| Crystal | Bandgap (eV) |
|---|---|
| AsOsZr | 0 |
| Fe2As | 0 |
| CdSnAs2 | 0.26 |
| ZnSiAs2 | 1.7 |
| As0.7P0.3 | 0.28 |
| AsP | 0.23 |